The bandgap of Li2BaSiSe4 is about 2.47 eV. LiInSe2's bandgap is 2.86 eV. The valence and conduction bands of Cs2LiYBr6 are separated by 5.7 eV. LiGa2Rh is a metal (Eg = 0 eV). The conduction band of Li2BaGeS4 lies 3.66 eV above its valence band. LiMgN exhibits a bandgap of 3.3 eV. LiCdP is a semiconductor whose bandgap is about 1.3 eV. The bandgap in LiZnPS4 amounts to 3.38 eV. The valence and conduction bands of LiZnP are separated by around 2.04 eV. Li2CdSnSe4 is known to have a bandgap of 2.2 eV.